The conduction band of Cu0.88Ag0.1InTe2 lies around 0.96 eV above its valence band. InPd has a gap of 0 eV. It is a metal. Al0.44In0.56P is a semiconductor. Its gap is approximately 2.33 eV. $E_g$(Cu0.75Ag0.2InTe2) = 0.93 eV. Another example is InSb2Se4Br, with a gap of 1.35 eV. CeInCu2 is a metal, with no gap. For silver indium diselenide, the gap is 1.23 eV. Consider indium fluoride, which has a gap of 8.2 eV. Ga0.938In0.062As0.059Sb0.941 exhibits a gap of approximately 0.64 eV. Sr2TaInO6 is a wide-gap material with a gap of 3.84 eV.